Fe3Si (Fm-3m): Ferromagnetic Curie temperature of Fe3Si without Mn, the x = 0 reference of the Fe3-xMnxSi series | lab-measured | value 803 K
MnGaPt (P63/mmc, powder): Transition temperature on cooling from the collinear ferromagnet to a canted state (ferromagnetic along c, with an in-plane component alternating in sign from one Mn plane to the next) | lab-measured | value 175 K
Co3(SnS)2 (R-3m, powder): Ferromagnetic Curie temperature by calorimetry with 45% of the S replaced by Se (Co3Sn2S1.1Se0.9), down from 176 K without Se | lab-measured | value 142 K
TePb (Fm-3m): Ferroelectric ordering (cubic to rhombohedral) temperature of PbTe with about 18% of the Te replaced by S, the approximate maximum over S content; pure PbTe does not order | lab-measured | value 80 K
KTaO3 (Pm-3m): Ferroelectric Curie temperature (tetragonal ferroelectric to cubic paraelectric, slightly first order) of KTaO3 with 40% of the Ta replaced by Nb | lab-measured | value 308 K
La3GaFeS7 (P63): Temperature of a second susceptibility maximum in a 1 T field, followed by a sudden drop at 13 K, first taken for long-range order between the Fe chains; zero-field powder neutron diffraction found no magnetic peaks down to 8 K, so the authors suggest a field-induced transition | lab-measured | value 20 K
W (Im-3m): Approximate Curie-Weiss temperature theta of the local moments of Co dissolved in bcc W at 0.53 and 1.05 at.% Co, with chi - chi0 = C/(T - theta); negative is antiferromagnetic-like, and it is not an ordering temperature | lab-measured | value -11 K
Sr(CoAs)2 (I4/mmm): Néel temperature of incommensurate helical antiferromagnetic order (ferromagnetic layers whose in-plane moments rotate along c) with 15% of Co replaced by Ni | lab-measured | value 25 K
Zn(CoO2)2 (Fd-3m, film): Temperature below which field-cooled and zero-field-cooled magnetisation curves separate, attributed to uncompensated antiferromagnetic order, in Zn-rich ZnCo2O4 with about 9% Ni relative to Co (estimated from sputter rates) | lab-measured | value 7 K
Mn3GaC (Pm-3m, powder): Temperature of the abrupt transition between antiferromagnetic order (below) and ferromagnetic order (above), approximate | lab-measured | value 150 K
Cr3Te4 (C2/m, powder): Curie temperature, below which the Cr spins order ferromagnetically | lab-measured | value 329 K
Fe3GeTe2 (P63/mmc): Ferromagnetic Curie temperature of Fe3-δGeTe2 with δ = 0.41 Fe vacancies per formula unit | lab-measured | value 138 K
Co3(SnS)2 (R-3m, powder): Ferromagnetic Curie temperature of undoped Co3Sn2S2, the reference for the In-substituted series | lab-measured | value 175 K
Ba3MnNb2O9 (P-3m1, polycrystal): Approximate spin-glass freezing temperature of the Mn spins with one Ba in three replaced by Sr (Ba2SrMnNb2O9); no long-range magnetic order is seen at 2 K, whereas undoped Ba3MnNb2O9 orders antiferromagnetically in two steps at 3.4 and 3.0 K | lab-measured | value 3 K
GaPO4 (P3121, powder): Approximate temperature, on heating, of the almost simultaneous structural transitions from the low-quartz type to the high-quartz and cristobalite forms, with 70% of the Ga in GaPO4 replaced by Al (Al0.7Ga0.3PO4) | lab-measured | value 1050 K
LiCrTe2 (P-3m1): Néel temperature, from the paramagnet to A-type antiferromagnetic order (ferromagnetic (0001) Cr planes stacked antiparallel along c), from the susceptibility in a 0.5 T field perpendicular to the ab plane | lab-measured | value 143.8 K
Sr2FeO3F (P4/nmm): Néel temperature of Sr2FeO3F with fully ordered O and F: the Fe3+ (S = 5/2) spins order antiferromagnetically below about this temperature | lab-measured | value 358 K
Cr2CuS4 (Fd-3m, polycrystal): Ferromagnetic Curie temperature with 70% of the Cu replaced by Zn, Cu0.3Zn0.7Cr2S4 (420 K without Zn in the same work) | lab-measured | value 325 K
CuGeO3 (Pmma): Néel temperature of the antiferromagnetic order induced by replacing 5.2% of the Cu with Ni, where no spin-Peierls transition is seen (undoped CuGeO3 has no Néel order) | lab-measured | value 3.25 K
V3Si (Pm-3n, film): Lowering of the superconducting transition temperature (positive = lower Tc) in polycrystalline V3Si films under biaxial in-plane thermal tension on oxidized silicon, relative to nearly relaxed films on sapphire, averaged over annealing temperatures. Room-temperature out-of-plane strain in companion films heated to 1000 °C was -0.33% on silicon and +0.02% on sapphire. The films are <210>-textured, not (001)-oriented | lab-measured | value 1.9 K
Ta2NiO6 (P42/mnm, powder): Néel temperature of trirutile NiTa2O6 in zero field: below it the Ni spins have long-range antiferromagnetic order, propagation vector (1/4, -1/4, 1/2), with antiparallel chains along <110> within each Ni plane | lab-measured | value 10.3 K
V (Im-3m): Néel temperature (antiferromagnetic order) of the bcc V-Cr solid solution at its Cr-rich end, with 96.6 at.% of the V replaced by Cr (Cr + 3.4 at.% V); it rises with further Cr, to 311 K in pure Cr | lab-measured | value 27 K
MnCo2Si (Fm-3m, polycrystal): Ferromagnetic Curie temperature of MnCo0.1Fe1.9Si, with Fe in place of 95% of the Co | lab-measured | value 298 K
Eu(CoP)2 (I4/mmm, powder): Neel temperature of the antiferromagnetic (presumably helical) order of Eu in EuCo2P2 with 25% of Co replaced by Ni, down from 67.9 K undoped | lab-measured | value 58.35 K
LiNbO3 (R3c, powder): Ferroelectric Curie temperature of stoichiometric LiTaO3 (all Nb replaced by Ta) | lab-measured | value 966 K
SnSe (Cmcm): Temperature of the structural transition of SnSe from Pnma (stable below) to Cmcm (stable above), from the lambda-shaped heat-capacity peak; nearly continuous, with about 4 K of hysteresis (uncertainty 4 K) | lab-measured | value 795 K
EuO (Fm-3m, film): Ferromagnetic Curie temperature of a thick stoichiometric EuO film, the vacancy-free reference of an O-vacancy series | lab-measured | value 69 K
MnB (Pnma, polycrystal): Ferromagnetic Curie temperature with 60% of the Mn replaced by Fe (567 K in undoped MnB) | lab-measured | value 741 K
Zr(MnSn)6 (P6/mmm, powder): Approximate temperature below which the collinear antiferromagnetic order of ZrMn6Sn5.8In0.2 (In in place of 3.3% of the Sn) turns slightly helical; about 70 K without In, and absent with 0.5 or 0.8 In per formula | lab-measured | value 80 K
GaPO4 (P3121, powder): Approximate onset temperature, on heating, of the direct structural transformation from the quartz-type to the cristobalite form, with 30% of the Ga in GaPO4 replaced by Al (Al0.3Ga0.7PO4) | lab-measured | value 1123 K
Ba2MnZn2(AsO)2 (I4/mmm, polycrystal): Temperature of the spin-glass-like magnetic transition of the Mn spins, below which zero-field-cooled and field-cooled susceptibilities separate | lab-measured | value 30 K
CuGeO3 (Pmma): Spin-Peierls (chain dimerisation) transition temperature with 1.7% of the Cu replaced by Ni, down from 14.04 K in the undoped crystal | lab-measured | value 11.53 K